The band gap is 2.3 eV for GeFe2O4, 0 eV for Fe3Th7, 2.06 eV for samarium orthoferrite (SmFeO3), 1.33 eV for In2FeS3.6Se0.4, 0 eV for Ba122 (BaFe2As2), 2.1 eV for YbFO (YbFeO3), 0 eV for iron, 0.4 eV for FeGa2.634Al0.366, 1.18 eV for FeSi4P4 and 0.92 eV for iron ditelluride.